CuB2O4 is a wide-gap material with a band gap of approximately 4.0 eV.

SrNb2O6 has a wider band gap (4.18 eV) than FeOCl (1.9 eV).

Y2InSbO7 exhibits a band gap of 2.62 eV.

It takes around 5.49 eV to lift an electron across the band gap of Y3GaO6.

Pr3WO6Cl3 has a band gap of around 3.34 eV.